Th3Al2 is a metal, with no band gap.

Fe3Th7 is metallic, so its band gap is 0 eV.

For NaSbTe2, E_g = 0.47 eV.

The band gap of MnCd4Te5 is approximately 1.72 eV.

Take the band gap of TlFeTe2 to be 0.42 eV.

E_g(ZnTe) = 2.26 eV.